The accepted value for the forbidden gap of BiSBr is approximately 1.88 eV. It takes 0.9 eV to lift an electron across the forbidden gap of BiMnO3. The forbidden gap of Bi5O7I (2.59 eV) is narrower than that of Bi2O3 (α) (2.85 eV). Pb7Bi4Se13 is a narrow-gap material with a forbidden gap of approximately 0.29 eV. Bi2O2(BO2(OH)) has a forbidden gap of 2.85 eV.